LaNi2Cu3 is a metal, with no bandgap.

Take the bandgap of Cu0.2Ag0.8InTe2 to be 0.93 eV.